The accepted value for the band gap of Pb4SCl6 is about 2.5 eV.

PbBi2Se4 has a 0.32 eV band gap.

CsPb2Cl5 is a wide-gap material with a band gap of around 4.27 eV.

The accepted value for the band gap of PbSnF4 is 3.5 eV.